Measured properties

C12H8N2O4 (P-1, 298 K) | measured | unit cell a = 3.738 Å, b = 6.393 Å, c = 10.779 Å
In2Ag2GeSe6 (Cc) | measured | unit cell 25.76 Å³ per atom
SrNi10P6 (Cmce) | measured | unit cell a = 6.481 Å, b = 16.08 Å, c = 8.763 Å, 13.43 Å³ per atom
LaMn2Si1.56Ge0.44 (I4/mmm, 295 K) | measured | unit cell a = 4.131 Å, c = 10.675 Å
In2.67S3.85Se0.15 (Fd-3m) | measured | unit cell a = 10.789 Å
VCrO4 (Cmcm) | measured | unit cell a = 5.568 Å, b = 8.208 Å, c = 5.977 Å, 11.38 Å³ per atom
FeBPbO4 (Pnma) | measured | unit cell a = 6.984 Å, b = 5.974 Å, c = 8.345 Å, 12.43 Å³ per atom
TaNO (P21/c) | measured | unit cell 10.76 Å³ per atom
Ta0.6Ti0.1V0.1Cr0.1Nb0.1Se2 (P-3m1) | measured | unit cell a = 3.493 Å, c = 6.162 Å
Cs4Re6S13 (C2/c) | measured | unit cell 25.29 Å³ per atom
C31H19N3 (Cc, 102 K) | measured | unit cell 10.31 Å³ per atom
CuH20S2N2O14 (P21/c, 15 K) | measured | unit cell 8.80 Å³ per atom
C16H18CuO10 (P-1, 293 K) | measured | unit cell 9.82 Å³ per atom
GdFeO3 (Pnma, powder) | measured | unit cell b = 7.632 Å
PrRhIn5 (P4/mmm) | measured | unit cell a = 4.642 Å, c = 7.521 Å
GdMnSi (P4/nmm, powder) | measured | unit cell a = 4.018 Å
Li4UO5 (I4/m, powder, 298 K) | measured | unit cell a = 6.736 Å, c = 4.457 Å
BaSn (Cmcm) | measured | unit cell a = 5.31 Å, b = 12.485 Å, c = 4.65 Å, 38.53 Å³ per atom
SrH10S2O8 (C2/c, 293 K) | measured | unit cell 10.26 Å³ per atom
Ti0.97Nb0.03O2 (P42/mnm) | measured | unit cell a = 4.599 Å, c = 2.963 Å
Fe2.036Ti0.952Al1.036 (Fm-3m) | measured | unit cell a = 5.881 Å
Ge0.236Sn0.724Mn0.040Te (Fm-3m, cubic rock salt, 300 K) | measured | unit cell a = 6.198 Å
NaFeP2O7 (P21/c) | measured | unit cell 11.69 Å³ per atom
CdAu (Pmma) | measured | unit cell a = 4.766 Å, b = 3.151 Å, c = 4.859 Å
Pr3Si2S8I (C2/c) | measured | unit cell 23.64 Å³ per atom
Ca2MgWO6 (P21/c, powder) | measured | unit cell a = 5.422 Å, b = 5.547 Å
Zn0.88Fe0.12O (P63mc, wurtzite) | measured | unit cell a = 3.257 Å, c = 5.21 Å
Sn4OF6 (P212121) | measured | unit cell a = 4.94 Å
La3NbO7 (Cmcm) | measured | unit cell a = 11.167 Å, b = 7.629 Å, c = 7.753 Å, 15.01 Å³ per atom
SrErCuS3 (Cmcm, polycrystal) | measured | unit cell a = 3.932 Å, b = 13.005 Å, c = 10.101 Å
K4HgP2 (R-3m) | measured | unit cell a = 5.671 Å
YbNi2B2C (I4/mmm) | measured | unit cell a = 3.483 Å, c = 10.633 Å